Experiment gives MnCO3 (R-3c, calcite type, 298.15 K) a standard entropy of 98.05 J/(mol K).
Experiment gives AgCNO (P21/m, 298 K) a standard entropy of 121.3 J/(mol K).
Experiments find that Bi4Se3 (R-3m, powder, 298 K) has a standard entropy of 391 J/(mol K).
Experiments find that S (Fddd, 298.15 K) has a standard entropy of 32.1 J/(mol K).